Measured properties

- DyNiIn0.9Sn0.1 (P-62m): unit cell (experimental) a = 7.45 Å, c = 3.771 Å
- Al2CuO4 (Fd-3m): unit cell (experimental) a = 8.055 Å, 9.33 Å³ per atom
- CHO2N4 (Pbca, 153 K): unit cell (experimental) a = 7.87 Å, b = 9.473 Å, c = 9.404 Å, 10.95 Å³ per atom
- Pr4Ru2InGe4 (C2/m, 173 K): unit cell (experimental) a = 16.083 Å, b = 4.361 Å, c = 7.19 Å
- CdInGaS4 (P3m1): unit cell (experimental) a = 3.915 Å, c = 12.725 Å, 24.13 Å³ per atom
- Ce2AlRu2 (Cmce, polycrystal): unit cell (experimental) a = 5.891 Å, b = 9.96 Å, c = 6.955 Å
- Ta7Te24I10 (P-1, 296 K): unit cell (experimental) 32.85 Å³ per atom
- Na2CdS2O8 (C2/c, 294 K): unit cell (experimental) 12.52 Å³ per atom
- Ti0.96Sc1.02Al6.02 (Pm-3m): unit cell (experimental) a = 4.036 Å
- LiH(CO)2 (P-1, 120 K): unit cell (experimental) a = 3.339 Å, b = 4.93 Å, c = 7.474 Å
- CuBi0.92Pb0.08TeO (P4/nmm): unit cell (experimental) a = 4.04 Å, c = 9.613 Å
- CdH3C5O5 (C2/c, 293 K): unit cell (experimental) 10.29 Å³ per atom